La5Cu6.33O4S7 has a band gap of around 2.0 eV.

La3NbO7 possesses a band gap of around 3.9 eV.

It takes 4.0 eV to lift an electron across the band gap of Ta2O5.

CdSnO3 is a semiconductor. Its band gap is about 3.0 eV.

For CaNbO2N, Eg = 2.0 eV.

Take the band gap of Bi0.6Dy0.4VO4 to be approximately 2.62 eV.